Reported measurements

## InSb (F-43m, 4 K): Approximate decrease of the band gap of bulk InSb crystals per 1% of Sb atoms replaced by Bi, at 4 K; positive means the gap narrows
Experimental results
value: 38 meV per % Bi